Values from experiment

- Na5Lu(WO4)4 (I41/a, powder, 300 K): unit cell (lab-measured) a = 11.387 Å, c = 11.282 Å
- Ba4GaB10H7O24 (Cc, 293 K): unit cell (lab-measured) 10.41 Å³ per atom
- ScNi2 (Fd-3m): unit cell (lab-measured) a = 6.926 Å, 13.84 Å³ per atom
- IrF3 (R-3c): unit cell (lab-measured) a = 4.93 Å, c = 13.83 Å, 12.13 Å³ per atom
- Ba3.12Sr0.88Bi2O (I4/mmm): unit cell (lab-measured) a = 5.223 Å, c = 18.44 Å
- H16C4SN10O6 (P-1, 120 K): unit cell (lab-measured) 8.96 Å³ per atom
- FeS2 (Pa-3): unit cell (lab-measured) a = 5.417 Å, 13.24 Å³ per atom
- ThGa2 (I41/amd): unit cell (lab-measured) a = 4.237 Å, c = 14.67 Å, 21.95 Å³ per atom
- C11H9NOS2 (P21/c, 298 K): unit cell (lab-measured) 11.51 Å³ per atom
- Sc2TiIr5B2 (P4/mbm): unit cell (lab-measured) a = 9.329 Å, c = 3.103 Å
- C9H10NO3S (C2, 293 K): unit cell (lab-measured) 10.24 Å³ per atom
- SnBr4 (P21/c): unit cell (lab-measured) a = 10.59 Å, b = 7.1 Å, c = 10.66 Å
- Nb0.561Mo0.366Co2.073 (Fd-3m): unit cell (lab-measured) a = 6.687 Å
- Er0.75Y0.25FeO3 (Pnma, 295 K): unit cell (lab-measured) a = 5.593 Å
- LaNi5Si3 (Cmcm, 295 K): unit cell (lab-measured) a = 3.722 Å, b = 11.759 Å, c = 11.622 Å
- Bi0.9Sb0.1 (R-3m, 295 K): unit cell (lab-measured) a = 4.512 Å, c = 11.77 Å
- Ba2PrNbO6 (P21/c): unit cell (lab-measured) 15.77 Å³ per atom
- Tb5Rh2In4 (Pbam, polycrystal, 295 K): unit cell (lab-measured) c = 3.633 Å
- Rh3Sn2S2 (R-3m, 293 K): unit cell (lab-measured) a = 5.612 Å
- PrCo9Si4 (I4/mcm, tetragonal derivative of NaZn13 type): unit cell (lab-measured) a = 7.789 Å, c = 11.513 Å
- Sb2Se3 (Pnma): unit cell (lab-measured) a = 11.77 Å, b = 3.962 Å, c = 11.62 Å, 27.09 Å³ per atom
- C9H7OS (P-1, 293 K): unit cell (lab-measured) 10.94 Å³ per atom
- Cu2WS4 (P-42m, powder): unit cell (lab-measured) a = 5.415 Å, c = 5.255 Å
- NdFe5.3Ga6.7 (Immm): unit cell (lab-measured) a = 8.698 Å, c = 5.099 Å